Cu3NaSn2O6 exhibits a band gap of 2.2 eV. The band gap in Lu0.5Sc0.5FeO3 amounts to about 1.75 eV. The band gap of Sr2InO3CuS is 2.29 eV. LuAG (Lu3Al5O12) is an insulator. Its band gap is approximately 7.0 eV.